compound & method & unit cell \\
\hline
MgTe (P63mc) & experiment & a = 4.54 Å, c = 7.395 Å, 33.00 Å³ per atom \\
LuPdBi (F-43m, powder, half-Heusler (MgAgAs type)) & experiment & a = 6.565 Å \\
PH4I (P4/nmm) & experiment & a = 6.34 Å, c = 4.62 Å \\
Zr2SC (P63/mmc, ceramic, 211 MAX phase, hexagonal) & experiment & a = 3.411 Å, c = 12.147 Å \\
C (P6/mmm, film) & experiment & c = 3.55 Å \\
La3NbO7 (Pnma) & experiment & a = 7.747 Å, b = 11.149 Å, c = 7.611 Å, 14.94 Å³ per atom \\
Cr0.45Pt0.55Te2 (P-3m1) & experiment & a = 3.965 Å \\
Cs2PdCl4 (P4/mmm) & experiment & a = 7.438 Å, c = 4.656 Å \\